lithium hexatitanate (Li2Ti6O13)
Band gap: 3.52 eV

Cs2TiAg2S4
Band gap: 2.44 eV

calcium titanate
Band gap: 3.5 eV

Ti0.99Cu0.01O2
Band gap: 3.08 eV

barium metatitanate
Band gap: 3.22 eV

titanium arsenide
Band gap: 0 eV